The accepted value for the bandgap of Ba1.812H2.618Br is about 3.1 eV. What is the bandgap of CsSnBr2.01Cl0.99? It is around 2.1 eV.